Band gap
- Cd0.245Hg0.755Te: 0.14 eV
- Cs2Hg6S7: 1.63 eV